Table 7. Band-gap energy of some solids
Material	Eg (eV)
CuZr2	0
gadolinium copper oxide	1.41
Ba3Sc2Cu2S2O5	3.27
Cu0.8Ag0.2In5S8	1.34